| Compound | $E_g$ (eV) |
|---|---|
| silver bromide | 2.6 |
| Rb₂SnBr₃Cl₃ | 3.14 |